Consider Zn(OH)F, which has a forbidden gap of 3.6 eV.

How wide is the forbidden gap in Bi₇O₅F₁₁? It's around 4.05 eV.

For SmSF, the forbidden gap is about 2.53 eV.

EuFBiS₂ is a metal, with no forbidden gap.

How wide is the forbidden gap in K₂Pb₃C₃O₉F₂? It's approximately 4.32 eV.

BaSF is known to have a forbidden gap of approximately 2.7 eV.